Take the band gap of K3Ta2S11 to be 2.21 eV.

It takes around 2.04 eV to lift an electron across the band gap of K2TiCu2S4.

KH3(SeO3)2 has a 4.88 eV band gap.

The valence and conduction bands of potassium hexaiodotellurate (K2TeI6) are separated by around 1.38 eV.